Band-gap energy
- K2PdBr4: 1.82 eV
- Ba1.812H2.618Br: 3.1 eV
- CsPbBr2.7Cl0.3: 2.36 eV
- CsPb2Br5: 3.4 eV
- PbSbO2Br: 2.67 eV
- InSb2Se4Br: 1.35 eV